Ag8GeTe6 is known to have an energy gap of 0.43 eV. Zn2Te3O8 has a wider energy gap (3.75 eV) than rubidium telluride (3.3 eV). For RuSb2Te, Eg = 1.2 eV. TlFeTe2 and lithium gallium telluride (LiGaTe2) have energy gaps of 0.42 and 2.31 eV, respectively. EuGa2Te4's energy gap is 1.1 eV. What is the energy gap of Pr2TeO6? It is 3.7 eV. How wide is the energy gap in rubidium hexabromotellurate? It's about 2.19 eV. The accepted value for the energy gap of chromium silicon telluride (CrSiTe3) is approximately 0.4 eV.